ZnIn₂S₄ (hexagonal) is a semiconductor whose band gap is 2.29 eV. The conduction band of Mn0.55Zn0.45GeN2 lies approximately 2.6 eV above its valence band. The valence and conduction bands of Zn0.24Ga0.76N0.76O0.24 are separated by 2.78 eV. ZnSnAs₂'s band gap is 0.7 eV. Sr2Ni0.6Zn0.4TeO6 possesses a band gap of around 3.8 eV. The band gap of ZnGeP₂ is about 2.2 eV.